Consider BaCu3GaS4, which has a bandgap of 2.2 eV. The bandgap of RuS1.92 (1.29 eV) is narrower than that of Cu0.8Ag0.2In5S8 (1.34 eV). Sn3Se5S is a semiconductor. Its bandgap is around 1.41 eV.